The band-gap energy is 4.4 eV for lanthanum gallium oxide (LaGaO3) and 2.83 eV for Cd0.5Ca0.5O.